Li2HgGeSe4 has a bandgap of 2.27 eV. Cu2I2Se6 has a wider bandgap (1.95 eV) than Pb0.83Sn0.17Se (0.11 eV). Li2ZnGeSe4 is characterized by a bandgap of around 2.5 eV.